Cs2AgF4
Forbidden gap: 2.2 eV

LaS0.813Se0.187F
Forbidden gap: 2.53 eV

LaF3
Forbidden gap: 9.7 eV

LiYF4
Forbidden gap: 10.3 eV

LaS0.513Se0.487F
Forbidden gap: 2.35 eV

Ba2SnS3F2
Forbidden gap: 3.21 eV

BaTeH2(OF2)2
Forbidden gap: 5.9 eV

GaF3
Forbidden gap: 9.8 eV

CdF2
Forbidden gap: 8.0 eV

PbSnF4
Forbidden gap: 3.5 eV